The conduction band of Zn0.05Cd0.95S lies 2.48 eV above its valence band.

The band gap of Li2ZnGeS4 is 4.07 eV.

Consider ZnSnO3, which has a band gap of 3.5 eV.

It takes around 4.76 eV to lift an electron across the band gap of Zn0.4Mg0.6WO4.